La2Mn2Se2O3 is a semiconductor with a gap of approximately 1.38 eV.

La3Ir3O11 possesses a gap of 0.06 eV.